Table 9. Band gap of some solids
Material	$E_g$ (eV)
barium metaniobate (BaNb₂O₆)	3.77
niobium diboride (NbB₂)	0
pentaniobium trisilicide	0
PbFe0.5Nb0.5O3	2.67